Experimental results

Q: What unit cell has been measured for FeGe2 (I4/mcm, powder, 4.2 K)?
A: a = 5.89 Å, c = 4.936 Å.

Q: What unit cell has been measured for Pb2Bi2Te5 (P-3m1)?
A: a = 4.42 Å, c = 17.86 Å.

Q: What unit cell has been measured for ZrSnS3 (Pnma, 295 K)?
A: a = 9.188 Å, b = 3.717 Å, c = 13.839 Å, 23.63 Å³ per atom.

Q: What unit cell has been measured for LiH2N (I-4)?
A: a = 5.037 Å, c = 10.278 Å.

Q: What unit cell has been measured for Y2CuTe2(SO7)2 (P-1, 298 K)?
A: a = 5.165 Å, b = 7.815 Å, c = 8.101 Å.

Q: What unit cell has been measured for C8H7BrO3 (P21, 296 K)?
A: 11.51 Å³ per atom.

Q: What unit cell has been measured for YCoIn5 (P4/mmm)?
A: a = 4.551 Å, c = 7.433 Å.

Task: give the experimental result for NaFe2PbF9 (C2/c, powder).
Answer: unit cell a = 7.308 Å, b = 12.559 Å, c = 7.64 Å

Task: give the experimental result for AlH3O3 (P21/c).
Answer: unit cell 7.54 Å³ per atom

Task: give the experimental result for CeHSe (P63/mmc).
Answer: unit cell c = 7.948 Å

Task: give the experimental result for KSO3 (P321).
Answer: unit cell a = 9.82 Å, c = 6.36 Å, 17.70 Å³ per atom

Q: What unit cell has been measured for CrBrO (Pmmn)?
A: a = 3.232 Å, b = 3.863 Å, c = 8.36 Å, 17.40 Å³ per atom.

Task: give the experimental result for Mg1.4Ni0.6SiO4 (Pnma, 295 K).
Answer: unit cell c = 4.745 Å

Q: What unit cell has been measured for Ba2Co(OH)6 (P21/c, 298 K)?
A: b = 6.227 Å.

Task: give the experimental result for SmH18I3O9 (Pmmn).
Answer: unit cell a = 7.928 Å, b = 11.53 Å, c = 8.907 Å, 13.13 Å³ per atom

Task: give the experimental result for TiS (P63/mmc).
Answer: unit cell a = 3.3 Å, c = 6.44 Å, 15.18 Å³ per atom